Forbidden gap
- CePdAl3: 0 eV
- CeIn2Ni9: 0 eV
- Ce7Rh3: 0 eV
- CeRu2Si2: 0 eV